Reported measurements

| compound | unit cell, experimental |
|---|---|
| SrSi2 (P4332) | a = 6.535 Å, 23.26 Å³ per atom |
| CsLuS2 (P63/mmc) | c = 15.951 Å |
| Ba2Hg3Pd7O14 (C2/m) | 13.79 Å³ per atom |
| ScAlCO (R-3m, 293 K) | a = 3.26 Å, c = 30.116 Å |
| NaMn6P7O24 (P21/m, 293 K) | 11.73 Å³ per atom |
| CaSO4 (Cmcm) | a = 6.993 Å, b = 6.241 Å, c = 7.001 Å, 12.73 Å³ per atom |
| Ni3S2 (R32) | a = 5.747 Å, c = 7.135 Å, 13.60 Å³ per atom |
| EuSi2 (P6/mmm) | a = 4.052 Å, c = 4.482 Å, 21.24 Å³ per atom |
| CsAgC2 (P42/mmc) | c = 8.528 Å |
| KTaO3 (Pm-3m, cubic perovskite) | a = 3.988 Å |
| SrAl2 (Imma) | a = 4.801 Å, b = 7.905 Å, c = 7.974 Å |
| CsLiH4S2N2O6 (P-1) | 12.56 Å³ per atom |